[measured] KI (Fm-3m): Pressure at which KI transforms from the rock-salt (B1) to the CsCl (B2) structure on compression: value = 17.85 1e9 dyne/cm2
[measured] KBr (Fm-3m): Pressure at which rock-salt KBr transforms to the denser CsCl-type structure on compression (1e9 dyne/cm2 is 1 kbar): value = 18.05 1e9 dyne/cm2